Measured properties

formula & method & unit cell \\
\hline
Ce2CuGe6 (Amm2) & experiment & a = 4.076 Å, b = 4.215 Å, c = 21.541 Å, 20.56 Å³ per atom \\